Another example is ZnBi2O6, with a band gap of about 1.8 eV.

Zinc monoarsenide (ZnAs) exhibits a band gap of 0.9 eV.